BaTiSe3 has a band gap of 0.2 eV.

CdTiO3 is a semiconductor. Its band gap is 2.8 eV.

TiGe2 has a band gap of 0 eV. It is a metal.

The band gap of Ti2CuS4 is 0 eV, as it is metallic.